Table 1. Band gap of some solids
Material	$E_g$ (eV)
K₆CdTe₄	2.51
KSnAsS₅	2.11
KCu₄S₃	0
KAg₂PS₄	2.92
KYGeS₄	3.15
KSb₅S₈	1.82